Some typical values of the band gap are 0 eV for KCu4Se3, 4.77 eV for K2Cd(SeO3)2, 0.95 eV for KMnCuTe2, 2.7 eV for K2Hg3Ge2S8, 2.9 eV for KSbP2S6, 2.04 eV for K2TiCu2S4, 2.51 eV for K6CdTe4, 0.9 eV for KSb, 2.1 eV for KGaSnS4 and 2.05 eV for KAl0.33Te1.67O6.